Lanthanum vanadate (LaVO4)'s bandgap is 3.5 eV.

For LaMnPO, E_g = 1.0 eV.

Consider LiNb0.94Ta0.06O3, which has a bandgap of around 3.87 eV.

CuAlGaO4 has a 1.87 eV bandgap.

The conduction band of Sr0.93La0.07TiO3 lies 3.15 eV above its valence band.

It takes approximately 4.4 eV to lift an electron across the bandgap of Rb2Ba(MoO4)2.

ZnBaOS is characterized by a bandgap of 3.9 eV.

Tantalum dioxide fluoride has a bandgap of about 4.1 eV.

Consider lead dioxide, which has a bandgap of 1.7 eV.

Ag2ZrF2(SeO3)2 possesses a bandgap of about 3.12 eV.